With a bandgap of 2.79 eV, Zn4In2S7 is a semiconductor. How wide is the bandgap in CdIn2Se4 (α)? It's about 1.51 eV.